CsGdZnS₃ and cesium bromide (CsBr) have band gaps of 3.7 and 7.3 eV, respectively.

$E_g$(cesium nonachlorodibismuthate) = 3.28 eV.

The band gap in CsHf0.5W1.5O6 amounts to approximately 3.5 eV.